The conduction band of LiGaS2 lies 4.15 eV above its valence band.

The band gap in Na6ZnS4 amounts to 3.47 eV.

For As2S3, E_g = 2.5 eV.

Mg(ScS2)2 has a band gap of 3.0 eV.

For SbI3(S8)3, the band gap is 2.52 eV.

Hg7InS6Cl5 is characterized by a band gap of 2.54 eV.